Table 6. Gap of some solids
Material	$E_g$ (eV)
UIr2	0
Ir3Y	0
Ir	0
SrIr4In2Ge4	0.25
CaIrSi3	0
Zr2Ir	0
CeIr3	0
K2PtI6	1.36
KGd(WO4)2	4.3
KTiNbO5	3.6